Bi2TeO5
Band-gap energy: 3.21 eV

bismuth telluroiodide (BiTeI)
Band-gap energy: 0.38 eV

bismuth(III) telluride
Band-gap energy: 0.15 eV

tritellurium dichloride
Band-gap energy: 1.52 eV

CuSeTe
Band-gap energy: 0 eV

Cd4HgTe5
Band-gap energy: 1.05 eV